Measured properties

| composition | unit cell, experimental |
|---|---|
| LiH5CSNO4 (C2/c, 293 K) | 8.79 Å³ per atom |